The accepted value for the bandgap of Al2CdSe4 is 2.95 eV.

HfS0.8Se1.2's bandgap is approximately 1.54 eV.

Ce4Se3O4 has a wider bandgap (1.69 eV) than YbSe (1.35 eV).

Take the bandgap of HfS1.66Se0.34 to be approximately 1.73 eV.

Consider Zn4B6O12Se, which has a bandgap of about 4.42 eV.

For KCeSe4, Eg = 1.59 eV.

CsCdSmSe3 (Eg = 2.47 eV) is a semiconductor.

Take the bandgap of KTbSe4 to be 1.65 eV.

For CuSe2, the bandgap is zero.